Values from experiment

Experiment gives TbNi2Si2 (I4/mmm, give or take 0.2, at 4.2 K, by neutron diffraction, on a polycrystal, for Tb) an ordered moment of 8.8 μB.